The band gap of PbTe0.55Se0.35S0.1 is 0.32 eV. It takes about 2.35 eV to lift an electron across the band gap of LaFS0.51Se0.49. With a band gap of approximately 2.49 eV, CdAg2(PS3)2 is a semiconductor. Another example is Cu3AsS4, with a band gap of 1.24 eV.